Values from experiment

Researchers measured Na3PS3Se (P-421c) and found that its unit cell is a = 7.06 Å, c = 7.13 Å.
Researchers measured BiSBr (Pnma, powder) and found that its unit cell is a = 8.15 Å, b = 4.06 Å, c = 9.86 Å.
When Na2Al2As3 (P21/c) is measured, the unit cell is 22.7 Å³ per atom.
When Zn0.95Fe0.05O (P63mc, doped, wurtzite) is measured, the unit cell is a = 3.25 Å, c = 5.2 Å.
Researchers measured C7H5BrN2S (P-1, 291 K) and found that its unit cell is 12.5 Å³ per atom.
When La0.65Ce0.05Sr0.3MnO3 (R-3c, ceramic, rhombohedral perovskite, hexagonal setting, 300 K) is measured, the unit cell is a = 5.5 Å, c = 13.37 Å.
When H3C6SBrN2 (P-1, 293 K) is measured, the unit cell is 13.0 Å³ per atom.
Researchers measured SiO2 (Pnnm, 293 K) and found that its unit cell is a = 7.41 Å, b = 14.07 Å, c = 18.68 Å, 18.0 Å³ per atom.
When TiSnSb (Fddd) is measured, the unit cell is a = 5.49 Å, b = 9.85 Å, c = 19.15 Å, 21.6 Å³ per atom.
Researchers measured Ag2MoO4 (Fd-3m) and found that its unit cell is a = 9.26 Å, 14.2 Å³ per atom.
Researchers measured CaSc2S4 (Pnma) and found that its unit cell is a = 11.5 Å, b = 3.73 Å, c = 13.47 Å, 20.6 Å³ per atom.
Researchers measured C6H3OCl3 (P21/c, 150 K) and found that its unit cell is 13.8 Å³ per atom.
Researchers measured K2NiO2 (I4/mmm) and found that its unit cell is a = 3.95 Å, c = 12.85 Å.
Researchers measured CeIn5Co (P4/mmm) and found that its unit cell is a = 4.6 Å, c = 7.54 Å, 22.8 Å³ per atom.
When C10H10F6IN2P (C2/m, 170 K) is measured, the unit cell is a = 13.68 Å, b = 6.75 Å, c = 8.4 Å.
Researchers measured GeP2H16C6Cl2 (C2/c, 120 K) and found that its unit cell is 10.8 Å³ per atom.